For Cs2HfCl6, Eg = 5.6 eV.

Ba1.724H2.447Cl has a band gap of 3.1 eV.

For CsSnCl3, the band gap is 2.8 eV.

Cs3Bi2Br4.48Cl4.52 has a 2.78 eV band gap.

Sr2ZnO2Cl2 has a 3.66 eV band gap.

Rb2SnCl6 is a wide-gap material whose band gap is around 4.42 eV.

The band gap in CuAlCl4 amounts to around 4.39 eV.

The accepted value for the band gap of Hg3Te2Cl2 is 2.63 eV.

Cs2SnCl4.25Br1.75 is a wide-gap material whose band gap is about 3.77 eV.

It takes 2.04 eV to lift an electron across the band gap of Ca2CuO2Cl2.